AgAlSe2 is characterized by an energy gap of about 2.55 eV.

The accepted value for the energy gap of Zn5CdSe6 is 2.43 eV.

PbSe is characterized by an energy gap of 0.27 eV.

What is the energy gap of ReSeS? It is about 1.39 eV.